| Crystal | Eg (eV) |
|---|---|
| Mn4Si7 | 0.6 |
| Cu2MnGeS4 | 2.21 |
| Ca5MnPb3 | 0 |
| Sm2Mn3Sb4S12 | 1.5 |
| Cd0.95Mn0.05Te | 1.66 |
| manganese diboride (MnB2) | 0 |
| manganese difluoride | 9.0 |
| dimanganese boride | 0 |
| AgMnO2 | 1.43 |
| PrMnO3 | 1.0 |